Table 9. Band gap of some solids
Material	Eg (eV)
Ti4MnBi2	0
Li2SrMn2N2	0